GdMnO3 (Pnma, powder, orthorhombic perovskite, 300 K): Ag mode at 373 cm-1, 0-20 GPa | experimental | value 2.47 cm-1/GPa
TiS3 (P21/m, monoclinic): III-Ag internal mode (370 cm-1) | experimental | value 2.5 cm-1/GPa
HfS2 (P-3m1, 1T octahedral, 300 K): A1g, linear coefficient | experimental | value 4.36 cm-1/GPa
Sb2S3 (Pnma, powder, 300 K): Linear coefficient, at zero pressure, of the 127.5 cm-1 Raman mode's frequency under hydrostatic pressure (not uniaxial stress); positive means stiffening on compression | experimental | value 3.5 cm-1/GPa
CuWO4 (P-1): pressure coefficient of the highest Raman mode (Ag, 905.9 cm-1) | experimental | value 3.54 cm-1/GPa
La2O3 (P-3m1): Linear pressure coefficient dω/dP of the low-frequency A1g Raman mode (190 cm-1 at zero pressure) of A-type La2O3; positive means the mode stiffens under compression | experimental | value 2.19 cm-1/GPa
CaZnF4 (I41/a, scheelite): Eg 248 cm-1, slope over 0-1.5 GPa | experimental | value 6.67 cm-1/GPa
CsCuCl3 (P6522, powder, distorted hexagonal perovskite): 287 cm-1 mode, low-pressure phase | experimental | value 4.5 cm-1/GPa
GeO2 (P3221, powder): Pressure slope of the frequency of the 880 cm-1 A1 Raman mode of quartz-type GeO2 (positive = stiffens under compression) | experimental | value 2.2 cm-1/GPa
N2 (P63/mmc, 295 K): Pressure coefficient of the Raman-active N-N stretching vibron (near 2335 cm-1) of solid hexagonal beta-N2 at room temperature, fitted from 2.6 to 5 GPa; positive means the frequency rises with pressure | experimental | value 3.1 cm-1/GPa
As2S3 (P21/c, monoclinic alpha (orpiment), 300 K): Bg(11) mode at 325 cm-1 | experimental | value -3.5 cm-1/GPa
CdAl2S4 (I-4): Linear pressure coefficient dω/dP at zero pressure (quadratic fit) of the highest E(TO) Raman mode, at 433 cm-1; positive means it stiffens under hydrostatic compression | experimental | value 6.88 cm-1/GPa
GeO2 (P3221, powder): Pressure slope of the frequency of the 961 cm-1 E(TO) Raman mode, the highest TO mode listed for quartz-type GeO2 (uncertainty 0.5; positive = stiffens under compression) | experimental | value 1 cm-1/GPa
AlN (P63mc, wurtzite): E2(low) linear coefficient, earlier experiment | experimental | value 0.12 cm-1/GPa
LuMnO3 (P63cm, powder, hexagonal, 298 K): E1 mode near 332 cm-1 | experimental | value 2.9 cm-1/GPa
SnS2 (P-3m1, powder): Mean pressure slope of the A1g Raman mode of SnS2 (near 315 cm-1), fitted over 0.5 to 31.2 GPa of hydrostatic pressure; positive means the frequency rises with pressure | experimental | value 3.25 cm-1/GPa